The accepted value for the gap of Sr2TiO4 is approximately 3.52 eV. $E_g$(LaTiO3) = 0.2 eV. TiSi is a metal, with no gap. Ti3Co is a metallic conductor, and has no gap.